Values from experiment

Cu2As2O7 (C2/c, 293 K) | measured | unit cell 12.4 Å³ per atom